The band gap is 2.22 eV for antimony sulfide bromide (SbSBr), 2.22 eV for Hg₃Se₂Br₂, 2.0 eV for Pb₇S₂Br₁₀, 4.23 eV for lead dibromide, 1.5 eV for chromium sulfide bromide and 5.58 eV for BaBrI.